Li2MnSn3S8 possesses a band gap of approximately 1.28 eV.

The valence and conduction bands of lanthanum manganite are separated by 1.1 eV.